Table 3. Energy gap of some solids
Material	$E_g$ (eV)
ScCuCa0.01O2	3.91
CsGeB3O7	5.76